Copper manganese antimonide (MnCuSb) has no forbidden gap: it is a metal. Cu1.95Zn1.1Sn0.96Se4 possesses a forbidden gap of about 1.01 eV. Cuprous thiocyanate (CuSCN) has a forbidden gap of about 3.5 eV. The accepted value for the forbidden gap of cuprous selenide (Cu₂Se) is around 1.2 eV.